For Y3Ni, the forbidden gap is zero.

For Ni2Mo3O8, the forbidden gap is 1.7 eV.

For Ni3(PO4)2, the forbidden gap is about 4.74 eV.

For CeNi2Si2, the forbidden gap is zero.